NaSbTe2 is a narrow-gap material whose band gap is 0.47 eV. The accepted value for the band gap of Na2CuSbS3 is about 1.8 eV. The conduction band of NaV2O5 lies around 0.9 eV above its valence band. The band gap in NaNbO3 amounts to approximately 3.4 eV. E_g(NaAu(IO3)4) = 2.6 eV. With a band gap of 1.1 eV, Na3Sb is a semiconductor.